Band gap
- PrB₂Rh₂C: 0 eV
- RhAsSb: 0.4 eV
- U₂SnRh₂: 0 eV
- Sc₆RhTe₂: 0 eV